| Material | Energy gap (eV) |
|---|---|
| Ba1.9Eu0.1MgSi2O7 | 6.89 |
| K2Mg0.5Zn2.5Se4 | 3.06 |
| Zn0.95Mg0.05O | 3.26 |
| Mg3Sb1.2Bi0.8 | 0.24 |